| Material | $E_g$ (eV) |
|---|---|
| AgBiTe2 | 0.3 |
| AgSb0.3Bi2.7S5 | 0.6 |
| Lu2O2Bi | 0 |
| Bi2O3 (α) | 2.85 |
| BiCuTeO | 0.4 |
| DyV2BiO8 | 2.66 |